Experimental results

Zr0.88Ce0.12O2 (P42/nmc) was studied experimentally, and its elastic constant C44 equals 59 GPa.
As measured, CdSe (P63mc) is found to have an elastic constant C44 of 13.4 GPa.
As measured, Mn3Al2(SiO4)3 (Ia-3d, 295 K) is found to have an elastic constant C44 of 95 GPa.
As measured, HfV2 (Fd-3m, 200 K) is found to have an elastic constant C44 of 17 GPa.
As measured, MoTe2 (P63/mmc) is found to have an elastic constant C44 of 25 GPa.
Y2Ti2O7 (Fd-3m, at room temperature, by resonant ultrasound spectroscopy, on a single crystal) was studied experimentally, and its elastic constant C44 equals 97.2 GPa.
CsBr (Pm-3m, 4.2 K) was studied experimentally, and its elastic constant C44 equals 9.99 GPa.
As measured, BeO (P63mc) is found to have an elastic constant C44 of 145 GPa.
Bi (R-3m, at 290 K, by ultrasonic pulse echo overlap, on a single crystal) was studied experimentally, and its elastic constant C44 equals 11.5 GPa.
As measured, Ru (P63/mmc) is found to have an elastic constant C44 of 181 GPa.
As measured, Ir (Fm-3m, 300 K) is found to have an elastic constant C44 of 256 GPa.
BAs (F-43m, 295 K) was studied experimentally, and its elastic constant C44 equals 173 GPa.
As measured, Fe1.04Ni2.96 (Fm-3m) is found to have an elastic constant C44 of 127 GPa.
CoSi (P213, 6.5 K) was studied experimentally, and its elastic constant C44 equals 118.5 GPa.
U (Cmcm, 300 K) was studied experimentally, and its elastic constant C44 equals 124 GPa.
Fe81.72Ga18.2B0.08 (Im-3m) was studied experimentally, and its elastic constant C44 equals 123.1 GPa.
As measured, CaWO4 (I41/a, 1.5 K) is found to have an elastic constant C44 of 35.2 GPa.
As measured, LiNiPO4 (Pnma, 295 K) is found to have an elastic constant C44 of 58.9 GPa.
MgAg (Pm-3m, at 300 K, by ultrasonic pulse-echo, on a single crystal) was studied experimentally, and its elastic constant C44 equals 47.5 GPa.
Ti0.615V0.385 (Im-3m, 298 K) was studied experimentally, and its elastic constant C44 equals 40.95 GPa.
Ru (P63/mmc, 295 K) was studied experimentally, and its elastic constant C44 equals 182.2 GPa.